RuS2's band gap is approximately 1.3 eV.

The band gap of Ce2SiS5 is 2.34 eV.

Ag2S (monoclinic) is a semiconductor with a band gap of about 1.0 eV.

MgAl2S4 (E_g = 4.14 eV) is a wide-gap material.